{"formula": "LaNbO4 (C2/c): Solid solubility of Ge on the Nb site, as x in LaNb1-xGexO4-δ: reported as very low, at most x = 0.03 (3% of Nb sites), where the Ge sample still appeared single-phase within the resolution of X-ray diffraction", "source": "experimental", "value [Ge fraction of Nb sites]": 0.03}